The band gap of In₂Se₃ (R3m) is 1.35 eV. InMg₃ is a metal ($E_g$ = 0 eV). Na₂In₂GeS₆ is a wide-gap material whose band gap is approximately 3.17 eV. For CuInS0.4Se1.6, $E_g$ = 0.99 eV. La₂Ni₂In has no band gap: it is a metal. What is the band gap of InSbSe₃? It is around 1.1 eV. The band gap in HgIn₂Se₄ amounts to approximately 1.45 eV. Al0.9In1.1Se3 exhibits a band gap of 2.3 eV. CuIn₅Se₈ exhibits a band gap of 1.32 eV. For LiInSe₂, the band gap is approximately 2.86 eV.